Some typical values of the band gap are 0.15 eV for BaIrO₃, 3.7 eV for BaTeO₃ (P21/m), 1.56 eV for BaHgSe₂, 0 eV for BaRh₂P₂, 1.97 eV for BaPd(IO₃)₄, 0.2 eV for BaTiSe₃, 2.91 eV for CsBaAsS₄, 4.0 eV for BaO, 3.4 eV for Ba0.5Sr0.5Nb2O6 and 4.9 eV for BaYSi₄N₇.